Band gap
- URhGe: 0 eV
- LaPd₂Ge₂: 0 eV
- Li₂GeO₃: 6.0 eV
- Cu0.735Ga0.71Ge0.285S2: 2.11 eV